LaNi₂Cu₃ is metallic, so its band gap is 0 eV.

For YbNi₂, the band gap is zero.

La₃Ni₂B₂N₃ is a metal, with no band gap.

Y₃Ni is a metal ($E_g$ = 0 eV).

NpNiSi₂ is a metal ($E_g$ = 0 eV).

What is the band gap of Bi₃Ni? It has none, as it is a metal.

Sr2Ni0.8Zn0.2TeO6's band gap is 3.76 eV.

What is the band gap of NiF₂? It is 9.0 eV.

Ne is an insulator whose band gap is 21.58 eV.

Nd₂O₃ has a 4.6 eV band gap.